What is the band gap of TiOF2? It is 2.97 eV.

TbMn2O5 possesses a band gap of approximately 1.4 eV.

Another example is Cs4HgSe4HO0.5, with a band gap of 1.7 eV.

ZrSiO4 (E_g = 6.5 eV) is an insulator.